Some typical values of the band gap are 3.72 eV for Li0.9Zn0.1Ge1.9Ga0.1N3, 1.86 eV for Ag0.5Ga0.5Ge0.5Se2, 3.27 eV for Li0.5Zn0.5Ge1.5Ga0.5N3, 1.65 eV for GaP0.2As0.8, 7.1 eV for GaPO4, 3.95 eV for La3Ga5.5Nb0.5O14, 3.94 eV for Ga(IO3)3, 1.6 eV for Ga2.5As1.5Se1.5, 0.72 eV for Ga0.5In0.5As and 3.0 eV for LaGaS2O.